Values from experiment

- FeSi (P213, powder, 300 K): Cubic unit-cell volume (4 formula units) at 300 K with 20% of the Fe replaced by Ni; smaller than the 90.2971 Å^3 of undoped FeSi in the same study: value (experimental) 90.168 Å^3